Laboratory data

formula & method & value [A] \\
\hline
ZrSi2 (Cmcm, film): Mean second-shell Zr-Zr distance (±0.02 Å) in C49 ZrSi2 with 20% of the Si replaced by Ge, at room temperature; it is 3.67 Å in pure ZrSi2 and grows with Ge content & experiment & 3.68 \\
GaAs (F-43m): Lengthening of each of the Ga-As and In-As nearest-neighbour bonds in Ga(1-x)In(x)As as the In fraction x goes from 0.01 to 0.99 (positive = longer with more In) & experiment & 0.04 \\
LaVO3 (Pnma, film, 295 K): Length of each of the two short orthorhombic axes (a = b in Pbnm), which lie in the film plane, under about +0.5% (tensile) biaxial strain in the Pbnm (001) plane; 5.555 and 5.553 Å in the unstrained bulk & experiment & 5.58 \\
Si (Fd-3m): Sb-Si nearest-neighbour bond length around dilute substitutional Sb in Si, at 70 ppm Sb (longer than the host Si-Si bond of 2.35 A) & experiment & 2.53 \\
CaCuO2 (P4/mmm, film): Out-of-plane lattice constant c of a (001) CaCuO2 film on LaAlO3, under a nominal in-plane biaxial strain of -1.8% (compressive; positive is tensile). The strain is the lattice mismatch, not a measured in-plane spacing, so the film may be partly relaxed. The same work finds c = 3.178 A on NdGaO3 (+0.1%) and quotes 3.181 A for bulk & experiment & 3.2 \\
PtO2 (P42/mnm): Lattice constant c of PtO2 in the orthorhombic CaCl2-type phase (beta-PtO2, Pnnm), the distorted form of rutile: the short axis along the octahedral chains, matching rutile's c (absolute value) & experiment & 3.136 \\
Mg (P63/mmc, powder, 300 K): Lattice constant a of hcp Mg under a pressure of 9.2 GPa at 300 K (about 3.20 A at zero pressure) & experiment & 3.04 \\
CoSi (P213): Nearest-neighbour Co-Ge bond length at room temperature with 15% of the Si in CoSi replaced by Ge; absolute length, +/-0.01 A, longer than the 2.33 A Co-Si bond of pure CoSi & experiment & 2.41 \\
BeO (P63mc): Lattice constant c under 1.1 GPa of hydrostatic pressure (down from 4.3776 Å at ambient pressure) & experiment & 4.3705 \\
CaF2 (Fm-3m): Er-Ca second-shell distance in bulk Er-doped CaF2, where Er3+ on Ca sites clusters with interstitial F (8 Ca neighbours; Er amount not stated) & experiment & 3.93 \\
U3Si (Pm-3m): Lattice constant a of tetragonal U3Si (I4/mcm, 16-atom cell, whose a corresponds to √2 times the cubic Pm-3m lattice constant) & experiment & 6.035 \\
Eu(CoP)2 (I4/mmm, powder): Interlayer P-P distance along c in EuCo2P2 with 10% of Co replaced by Ni, shorter than the 3.319 A of the undoped compound & experiment & 3.231 \\
B2Mo (P6/mmm): Lattice constant c of AlB2-type MoB2 under a pressure of 90 GPa at room temperature & experiment & 3.017 \\
AlHO2 (Pmn21, 295 K): Lattice constant along the twofold screw axis (a in P21nm, c in standard Pmn21) at 5.27 GPa, down from 4.7202 A at ambient pressure & experiment & 4.6612 \\
Bi2TeSe2 (R-3m, powder): lattice constant a (hexagonal axes) of the R-3m phase compressed to 9.1 GPa (4.2026 A at 0.4 GPa) & experiment & 4.0142 \\
NaNbO3 (R3c, powder, 1075 K): Lattice constant a of the cubic Pm-3m perovskite phase of NaNbO3 at 1075 K (one formula unit per cell; absolute value, including thermal expansion) & experiment & 3.9507 \\